Values from experiment

Task: give the experimental result for Ga2Au7 (P-62m).
Answer: unit cell a = 7.72 Å, c = 8.75 Å, 16.7 Å³ per atom

Q: What unit cell has been measured for CuCl2 (C2/m, powder, monoclinic layered, 2.55 K)?
A: a = 6.8 Å, b = 3.29 Å, c = 6.77 Å.

Task: give the experimental result for La2TeO2 (I4/mmm).
Answer: unit cell a = 4.12 Å, c = 13.1 Å, 22.3 Å³ per atom

Q: What unit cell has been measured for Ce2Pd2Pb (P4/mbm)?
A: a = 7.91 Å, c = 3.87 Å, 24.2 Å³ per atom.

Task: give the experimental result for PBr2N (Pnma).
Answer: unit cell a = 6.63 Å, b = 13.36 Å, c = 14.43 Å, 26.6 Å³ per atom

Q: What unit cell has been measured for GaAs (P63mc, nanostructure)?
A: a = 3.98 Å, c = 6.57 Å.

Q: What unit cell has been measured for Mg2SiO4 (Imma)?
A: a = 5.69 Å, b = 11.46 Å, c = 8.25 Å, 9.6 Å³ per atom.

Q: What unit cell has been measured for Cu2GeS3 (Cc)?
A: a = 6.44 Å, b = 11.32 Å, c = 6.43 Å.

Task: give the experimental result for NdPt3 (Pm-3m).
Answer: unit cell a = 4.06 Å, 16.7 Å³ per atom

Task: give the experimental result for Ca3Si2O7 (Ima2).
Answer: unit cell a = 21.95 Å, b = 5.09 Å, c = 11.42 Å, 13.3 Å³ per atom

Q: What unit cell has been measured for Mg2GeO4 (Pnma)?
A: a = 10.3 Å, b = 6.03 Å, c = 4.91 Å.

Task: give the experimental result for YbNi2 (Fd-3m).
Answer: unit cell a = 7.1 Å, 14.9 Å³ per atom

Task: give the experimental result for BaNi2P2O8 (R-3, 173 K).
Answer: unit cell a = 4.81 Å, c = 23.3 Å, 12.0 Å³ per atom

Q: What unit cell has been measured for ErCoH8C6N6O4 (Cmcm, 225 K)?
A: a = 7.28 Å, b = 12.62 Å, c = 13.47 Å, 11.9 Å³ per atom.

Q: What unit cell has been measured for Na3Sb (P63/mmc)?
A: c = 9.52 Å.

Task: give the experimental result for AlNi3 (Pm-3m).
Answer: unit cell a = 3.57 Å